| Material | Band gap (eV) |
|---|---|
| NaH3(SeO3)2 | 4.95 |
| trisodium antimonide | 1.1 |
| Na3Si17 | 0 |
| Na0.5Bi2.5Nb2O9 | 3.46 |
| sodium iodide (NaI) | 5.9 |
| Na2La2Ti3O10 | 3.5 |